Ga2Se1.2Te1.8 is a semiconductor whose energy gap is 1.3 eV. Ge(BiTe₂)₂ has an energy gap of about 0.2 eV.